It takes around 0.16 eV to lift an electron across the bandgap of BaFe₂S₃.

Going from Tl₂Ge₂S₅ to lithium zinc thiophosphate, the bandgap rises from 2.6 eV to 3.38 eV.

The bandgap in Sr₂ScO₃CuS amounts to around 3.17 eV.

Another example is Cu₂SiS₃, with a bandgap of around 2.56 eV.

The conduction band of CsCuTeS₃ lies 2.15 eV above its valence band.